composition & method & value [degrees] \\
\hline
ReO3 (Pm-3m, powder): Re-O-Re bond angle of ReO3 compressed to 8.01 GPa, where octahedral tilting has made it Im-3; the angle is 180 degrees in ambient Pm-3m and falls with pressure & experiment & 146.4 \\
LaNbO4 (C2/c, polycrystal, I2/c setting, 295 K): Monoclinic angle beta of LaNb0.8As0.2O4 (20% of Nb replaced by As) at room temperature, in the body-centred I2/c setting, where 90 degrees is the tetragonal scheelite limit & experiment & 91.705 \\
La(MnGe)2 (I4/mmm, powder, 2 K): Angle between each Mn moment and the c axis (cone semi-angle; 0 would be a collinear ferromagnet) in the conical state of LaMn2Ge2 at 2 K & experiment & 58 \\
Sr2RuO4 (I4/mmm, (001) face): In-plane rotation angle, about the c axis, of the RuO6 octahedra in the top layer of the bare, SrO-terminated (001) surface of a cleaved bulk crystal (sqrt2 x sqrt2 reconstruction); the octahedra in the bulk are unrotated (0 degrees) & experiment & 8.5 \\
C10H8 (P21/c, 295 K): Herringbone angle between the mean planes of neighbouring molecules at 35.1 GPa, down from 53.5 degrees at ambient pressure & experiment & 40.4 \\
TiO2 (P21/c, powder): Monoclinic angle beta of baddeleyite-type (P21/c) TiO2 with half of the Ti replaced at random by Hf, under a pressure of 8.65 GPa at room temperature (not a zero-pressure value) & experiment & 98.2 \\
TiO2 (C2/m, nanostructure): Monoclinic angle beta of TiO2(B) with 3% of Ti replaced by Zr, down from 106.353 degrees in the undoped sample & experiment & 106.29 \\
LaCrO3 (Pnma, powder): Cr-(O,N)-Cr bond angle at the axial (4-fold) anion site in LaCrO2.72N0.28 at room temperature, averaged over O and N (180 degrees would be untilted octahedra) & experiment & 158.05 \\
LaNbO4 (C2/c, powder, I2/c setting, 293 K): Monoclinic angle beta in the I2/c setting (90° would be tetragonal scheelite) of LaNbO4 with 25% of Nb replaced by Sb, at 20 °C & experiment & 91.71 \\
BiPd (Cmc21): Monoclinic angle of the low-temperature P21 form of BiPd (alpha), in the doubled pseudo-orthorhombic B21 cell that corresponds to the Cmc21 cell, where this angle is 90 degrees by symmetry & experiment & 89.7 \\